Experimental results

| composition | unit cell, experimental |
|---|---|
| DyAl2 (Fd-3m, powder) | a = 7.842 Å |
| LuAl7Au3 (R-3c) | a = 7.991 Å, c = 20.913 Å, 17.52 Å³ per atom |
| FeCo2O4 (Fd-3m) | a = 8.243 Å |
| Ca0.9975Mn0.0025Ga4O7 (C2/c, 298 K) | a = 13.118 Å, b = 9.114 Å, c = 5.61 Å |
| NdFe10V2 (I4/mmm) | a = 8.552 Å, c = 4.763 Å |
| RbPH3O4F (Pna21) | a = 9.055 Å, b = 4.635 Å, c = 11.908 Å, 12.49 Å³ per atom |
| SrGeAu3 (P4/nmm, 295 K) | a = 6.274 Å, c = 5.494 Å, 21.63 Å³ per atom |
| PbBr2 (Pnma) | a = 8.068 Å, b = 4.767 Å, c = 9.466 Å, 30.34 Å³ per atom |
| NaTi2O4 (Pnma) | a = 9.261 Å, b = 2.956 Å, c = 10.754 Å, 10.51 Å³ per atom |
| Sr3Sn0.93N0.74O0.04 (Pm-3m) | a = 5.235 Å |
| KAl3H6S2O14 (R-3m) | a = 7.02 Å, c = 17.223 Å, 9.42 Å³ per atom |
| Ba6Ni25S27 (Pm-3m) | a = 10.056 Å, 17.54 Å³ per atom |
| Lu3Ru2In4 (P-6, powder) | a = 7.984 Å, c = 3.525 Å |
| C7H6NO4 (P-1, 150 K) | 9.19 Å³ per atom |
| CuC4N10H10Cl2 (P-1, 295 K) | 10.47 Å³ per atom |
| PrCuAs2 (P4/nmm, powder) | c = 10.05 Å |